K₃Ta₃B₂O₁₂ exhibits an energy gap of about 4.0 eV.

Consider B₆Si, which has an energy gap of about 0.5 eV.

What is the energy gap of Re₃B? It has none, as it is a metal.

W₂B is metallic, so its energy gap is 0 eV.

How wide is the energy gap in SrB₆? It's 1.0 eV.

B₄C (E_g = 2.09 eV) is a semiconductor.

The energy gap is 8.18 eV in RbBe₂BO₃F₂, against 2.09 eV in B4.3C.

Consider RbZn₂BBr₂O₃, which has an energy gap of about 5.79 eV.

YPd₂B₂C has no energy gap: it is a metal.